ErPdSn (Pnma) by measurement -> Néel temperature 5.2 K
Eu2Si5Pt3 (Ibam, by magnetic susceptibility, on randomly oriented single crystals) by measurement -> Néel temperature 19 K
Ca4IrO6 (R-3c, from the heat capacity's peak, on a single crystal) by measurement -> Néel temperature 12 K
Ge2LuMn2 (I4/mmm) by measurement -> Néel temperature 508 K
O7Ru2Yb2 (Fd-3m, of the Ru moments, by muon spin relaxation, on a powder, for Ru) by measurement -> Néel temperature 83.5 K
C3Cr2Er2 (C2/m, give or take 0.5, of the Er moments, by neutron diffraction, on a powder, for Er) by measurement -> Néel temperature 6.8 K
UPt2Si2 (P4/nmm) by measurement -> Néel temperature 34 K